formula, source, unit cell
"MnSnH16C4Se3N4 (P21/c, 293 K)", lab-measured, 11.44 Å³ per atom
"C19H20O4 (P1, 296 K)", lab-measured, 9.29 Å³ per atom
Sm3InS6 (Pnnm), lab-measured, "a = 13.632 Å, b = 16.513 Å, c = 3.901 Å, 21.95 Å³ per atom"
"Ca2NbAlO6 (P21/c, powder)", lab-measured, "a = 5.378 Å, b = 5.415 Å"
"ReAgO4 (I41/a, 297 K)", lab-measured, "a = 5.372 Å, c = 11.793 Å, 14.18 Å³ per atom"
"AlSiH9C3Cl2O (P21/c, 176 K)", lab-measured, 13.44 Å³ per atom
Sr0.7Ca0.3CuO2 (P4/mmm), lab-measured, c = 3.33 Å
"La2Hf0.4Zr1.6O7 (Fd-3m, 98.8% dense)", lab-measured, a = 10.794 Å
"YRu3Si2 (P63/m, powder, hexagonal, LaRu3Si2-type distorted kagome)", lab-measured, "a = 5.542 Å, c = 7.15 Å"
"C4H12I4N2 (P-1, 295 K)", lab-measured, "a = 6.519 Å, b = 7.495 Å, c = 8.131 Å"
Cu0.107Pd1.869Sn (P63/mmc), lab-measured, "a = 4.373 Å, c = 5.683 Å"
"CsPbI3 (Pnma, powder)", lab-measured, "a = 10.455 Å, b = 4.801 Å, c = 17.773 Å"
Dy2Co3Si5 (C2/c), lab-measured, "a = 10.725 Å, b = 11.41 Å, c = 5.474 Å"
"Sr2DyReO6 (P21/c, powder)", lab-measured, b = 5.829 Å
"C6H4Cl4GaNSTe (P-1, 290 K)", lab-measured, 17.83 Å³ per atom
"ZnFe2O4 (Fd-3m, powder)", lab-measured, a = 8.442 Å
"Cs2AgRhCl6 (R-3m, 12-layer polytype, powder, 295 K)", lab-measured, c = 36.334 Å
"ZnH6C5NO5 (P21/c, 293 K)", lab-measured, 10.22 Å³ per atom
Mg2PN3 (Cmc21), lab-measured, "a = 9.759 Å, b = 5.635 Å, c = 4.743 Å, 10.87 Å³ per atom"
GeS2 (I-42d), lab-measured, "a = 5.48 Å, c = 9.143 Å, 22.88 Å³ per atom"
"Sb (R-3m, 4 K)", lab-measured, "a = 4.301 Å, c = 11.222 Å, 29.96 Å³ per atom"
TaSeS (P63/mmc), lab-measured, "a = 3.37 Å, c = 12.34 Å"
"C18H10Cl2N2 (P21/c, 113 K)", lab-measured, "a = 14.73 Å, b = 5.803 Å, c = 7.654 Å"
Na4K6Tl13 (Im-3), lab-measured, a = 11.508 Å